The forbidden gap of NpN is 0 eV, as it is metallic.

Ba2Si5N8 is a wide-gap material with a forbidden gap of about 4.43 eV.

BaYSi4N7 possesses a forbidden gap of 4.9 eV.

For Ca3N2, the forbidden gap is 1.55 eV.

Li3AlN2 is a wide-gap material whose forbidden gap is 4.4 eV.

FeC2(SN)2 has a wider forbidden gap (3.2 eV) than InN (0.7 eV).

Ti3N4 ($E_g$ = 0.93 eV) is a semiconductor.

HfN has a forbidden gap of 0 eV. It is a metal.

SnC2(SN)2 exhibits a forbidden gap of around 3.37 eV.